Gap
- Li₃PO₄: 8.0 eV
- EuNbO₄: 4.73 eV
- V₄O₇: 0.15 eV
- Bi₂Mo₃O₁₂: 2.88 eV
- LaOBr: 5.35 eV
- Y₃GaO₆: 5.49 eV
- La₃NbO₇: 3.9 eV
- LiLaMgWO₆: 3.7 eV
- Ca₂Os₂O₇: 0.24 eV
- YInO₃: 3.8 eV